Laboratory data

EuIO (P4/nmm) was studied experimentally, and its unit cell equals a = 3.993 Å, c = 9.186 Å, 24.41 Å³ per atom.